The energy gap is 0 eV for ErMo₆S₈, 3.28 eV for ErCrO₃, 0 eV for ErAgGe, 0 eV for ErMo₆Se₈, 0.1 eV for ErNi0.96Sb and 0 eV for Be₁₃Eu.